How wide is the bandgap in Li0.1Zn0.9Ge1.1Ga0.9N3? It's around 3.1 eV. LiEuPSe4 is a semiconductor. Its bandgap is about 2.0 eV. The bandgap of Li3InP2 is around 1.99 eV. Li2Pd3B is a metal (E_g = 0 eV). Lithium bromide has a wider bandgap (7.6 eV) than lithium aluminum nitride (4.4 eV).